MnF2 (P42/mnm) was studied experimentally, and its unit cell equals a = 4.87 Å, c = 3.31 Å, 13.1 Å³ per atom.

Ga0.958In0.0394Se1.0026 (P63/mmc) was studied experimentally, and its unit cell equals c = 15.99 Å.

GdZnSi (P6/mmm) was studied experimentally, and its unit cell equals a = 4.16 Å, c = 4 Å.

As measured, TlTe (P42/nmc) is found to have a unit cell of a = 18.23 Å, c = 6.16 Å, 32.0 Å³ per atom.

As measured, CsMnC3S3N3 (P21/c, 50 K) is found to have a unit cell of 21.7 Å³ per atom.

As measured, GdIO (P4/nmm) is found to have a unit cell of a = 3.97 Å, c = 9.19 Å.

As measured, BiFeO3 (R3c, rhombohedrally distorted perovskite, hexagonal setting) is found to have a unit cell of a = 5.57 Å, c = 13.86 Å.

LaCoSi (P4/nmm) was studied experimentally, and its unit cell equals a = 4.08 Å, c = 7.19 Å.

V2Ga5 (P4/mbm, powder) was studied experimentally, and its unit cell equals a = 8.96 Å, c = 2.69 Å.

As measured, RbNiCl3 (P63/mmc) is found to have a unit cell of a = 6.96 Å, c = 5.91 Å, 24.7 Å³ per atom.

As measured, Rb7Au5O2 (Immm) is found to have a unit cell of a = 5.68 Å, b = 9.33 Å, c = 16.65 Å, 31.5 Å³ per atom.

BaSnH6O6 (P21/c, 293 K) was studied experimentally, and its unit cell equals 10.3 Å³ per atom.

As measured, Mn5Ge3 (P63/mcm, hexagonal D8_8 (Mn5Si3 type), 300 K) is found to have a unit cell of a = 7.18 Å, c = 5.05 Å.

As measured, Rb2CrO4 (Pnma, 293 K) is found to have a unit cell of a = 7.98 Å, b = 6.06 Å, c = 10.69 Å, 18.4 Å³ per atom.

RbYbS2 (R-3m, 293 K) was studied experimentally, and its unit cell equals a = 3.99 Å, c = 22.72 Å, 26.1 Å³ per atom.

As measured, BaFe2S3 (Cmcm, orthorhombic two-leg ladder structure, 300 K) is found to have a unit cell of a = 8.78 Å, b = 11.23 Å, c = 5.29 Å.

As measured, Na5P3O10 (C2/c) is found to have a unit cell of 13.1 Å³ per atom.

As measured, Cu (Fm-3m, 180 K) is found to have a unit cell of a = 3.58 Å, 11.5 Å³ per atom.

As measured, C5H6O2N2S (P21/c, 298 K) is found to have a unit cell of 10.3 Å³ per atom.

As measured, KErTe2 (R-3m) is found to have a unit cell of a = 4.41 Å, c = 24.27 Å, 34.1 Å³ per atom.

C3H4ON (P-1, 150 K) was studied experimentally, and its unit cell equals 8.8 Å³ per atom.

ErSeClO3 (Pnma) was studied experimentally, and its unit cell equals a = 7.22 Å, b = 6.92 Å, c = 8.74 Å, 18.2 Å³ per atom.

LaNbO4 (C2/c) was studied experimentally, and its unit cell equals 13.9 Å³ per atom.

LiMn2O4 (Fd-3m, powder) was studied experimentally, and its unit cell equals a = 8.24 Å.

La3SnN (Pm-3m, powder) was studied experimentally, and its unit cell equals a = 5.09 Å.

As measured, Er2O2S (P-3m1, powder) is found to have a unit cell of c = 6.55 Å.

CeNi0.8Pt1.2 (Fd-3m) was studied experimentally, and its unit cell equals a = 7.58 Å.

La5C2Cl9 (P-1) was studied experimentally, and its unit cell equals 24.5 Å³ per atom.

BaTiSi3O9 (P-6c2) was studied experimentally, and its unit cell equals a = 6.64 Å, c = 9.76 Å, 13.3 Å³ per atom.

Na0.99CrO2 (R-3m, 300 K) was studied experimentally, and its unit cell equals a = 2.97 Å, c = 15.97 Å.

As measured, LiLuMo3O8 (P3m1, powder, hexagonal layered Mo3O8 type) is found to have a unit cell of a = 5.77 Å, c = 5.1 Å.

Tb2SnS5 (Pbam, 293 K) was studied experimentally, and its unit cell equals a = 7.72 Å, b = 11.25 Å, c = 3.81 Å, 20.6 Å³ per atom.